| Compound | $E_g$ (eV) |
|---|---|
| CuBi(PSe3)2 | 1.2 |
| BiNa | 0 |
| C18H42Bi2I9N3 | 2.02 |
| AgBi(PS3)2 | 1.7 |